compound	hole mass (measured) [m_e]
Sb2Te3 (R-3m, film, in the basal plane)	0.11
Cd(GaS2)2 (I-4, 10 K)	0.59
Sr3Ga0.93Zn0.07Sb3 (P21/c, 300 K)	0.9
Eu0.3Yb0.3Ca0.4Mg2Bi2 (P-3m1, 300 K)	0.7
Cu2CoSnS3Se (I-42m, 1.9e+18 carriers per cm³, 298 K)	0.52